Consider NaHfCuS3, which has a band gap of 1.5 eV.

Pb3Na is a metal (Eg = 0 eV).

NaH4C3N3O4 has a 5.06 eV band gap.

The band gap in sodium antimonide amounts to approximately 1.1 eV.